formula, source, value [K]
Cr2CoO4 (Fd-3m): Conical-spiral magnetic ordering temperature (collinear ferrimagnet to incommensurate conical spiral on cooling) of CoCr2O4 with half of the Co replaced by Fe2+ (Co0.5Fe0.5Cr2O4), measured, 20